Laboratory data

compound & method & value [muB per Ir atom] \\
\hline
Co (P63/mmc): Induced 5d orbital magnetic moment (orbital part only, not spin or total) on an Ir atom in Co with 5 at.% Ir; negative means antiparallel to the host's magnetisation & experiment & -0.067 \\
Co (P63/mmc): Slope of the mean magnetic moment per atom against Ir atomic fraction in hcp Co-Ir alloys, linear over 0 to 35 at.% Ir; equal to the change in total moment per Co atom replaced by Ir (negative means the moment falls) & experiment & -2.59 \\